Experiment gives CaTcO3 (Pnma, roughly, by neutron diffraction) a Néel temperature of 800 K.
Experiments find that PrMnSi (P4/nmm, roughly, of the Mn moments, by magnetisation and neutron diffraction, for Mn) has a Néel temperature of 265 K.
Experiments find that NiWO4 (P2/c, by magnetic susceptibility, on a single crystal) has a Néel temperature of 62 K.
Experiments find that Ca2InO6Os (P21/c, by magnetic measurements) has a Néel temperature of 14 K.
Experiment gives AgSe2Yb (P212121, roughly, from the specific heat) a Néel temperature of 1.8 K.
Experiments find that EuSn3 (Pm-3m, by specific heat and thermal expansion, on a single crystal) has a Néel temperature of 36 K.